Experimental results

compound, source, melting point [K]
LiNbO3 (R-3c), measured, 1520
"LaHg2 (P-3m1, by thermal analysis)", measured, 1320
LiGaTe2 (I-42d), measured, 940
SbSeI (Pnma), measured, 721
KCdCl3 (Pnma), measured, 701
"VPtSi (Pnma, polycrystal)", measured, 1660
SrI2 (Pbca), measured, 811
NiSb (P63/mmc), measured, 1420